Experiments find that NH4HgCl3 (P4/mmm, at 589 nm, in the basal plane) has a refractive index of 1.793.
Experiments find that BaGa4Se7 (Pc, at 1045 nm, greatest principal value) has a refractive index of 2.5641.
Experiments find that KGd(WO4)2 (C2/c, at 1060 nm, least principal value) has a refractive index of 1.979.
Experiment gives CsAlTiO4 (Imma, at 589 nm, middle principal value) a refractive index of 1.725.